Experiments find that K2SeBr6 (Fm-3m) has an elastic constant C11 of 23 GPa. Experiments find that Zn0.74Fe0.18Mg0.08Al1.99O4 (Fd-3m) has an elastic constant C11 of 290 GPa. Experiments find that AlNi (Pm-3m) has an elastic constant C11 of 212 GPa. Experiment gives BaBrF (P4/nmm) an elastic constant C11 of 71 GPa.